Table 8. Forbidden gap of some solids
Material	$E_g$ (eV)
Cs2CdGe3Se8	2.49
Rb2Cd(SeO3)2	4.75
Li2HgGeSe4	2.27
SnSe0.7Te0.3	0.64